The bandgap is 3.28 eV in Ag2ZnSiS4, against 3.12 eV in Ag2ZrF2(SeO3)2.

Ag2In2GeSe6 is a semiconductor whose bandgap is 1.55 eV.

Cesium silver antimony bromide (Cs2AgSbBr6) has a bandgap of 1.64 eV.

With a bandgap of 0.72 eV, AgTlSe2 is a semiconductor.

The accepted value for the bandgap of AgH3C4IN is 2.92 eV.

Cu0.8Ag0.2In5S8 has a 1.34 eV bandgap.

Another example is silver monochloride (AgCl), with a bandgap of 3.2 eV.

With a bandgap of 2.5 eV, AgLa3GeS7 is a semiconductor.

It takes 3.21 eV to lift an electron across the bandgap of silver tungsten oxide (Ag2WO4).